Forbidden gap
- La2Mn2Se2O3: 1.38 eV
- Na0.35K0.65AsSe2: 2.01 eV
- Ba3In2O5Cu2S1.5Se0.5: 1.65 eV
- Pb0.94Sn0.06Se0.94Te0.06: 0.16 eV
- Cu1.95Zn1.1Sn0.96Se4: 1.01 eV
- Mo4Ru2Se8: 1.3 eV